With a band gap of about 1.3 eV, CeErS₃ is a semiconductor.

CsZnErTe₃ exhibits a band gap of around 2.12 eV.

Elemental erbium (Er) is a metal ($E_g$ = 0 eV).

With a band gap of 3.54 eV, SrEr₂S₄ is a wide-gap material.

CdEr₂S₄ possesses a band gap of approximately 1.8 eV.

Consider Er₃GaS₆, which has a band gap of around 3.08 eV.

The band gap in Lu0.5Er0.5VO4 amounts to 3.68 eV.

The valence and conduction bands of Dy₃GaS₆ are separated by approximately 2.8 eV.

DyNiSb is a narrow-gap material with a band gap of about 0.13 eV.

TlDyP₂Se₆ is a semiconductor whose band gap is around 2.03 eV.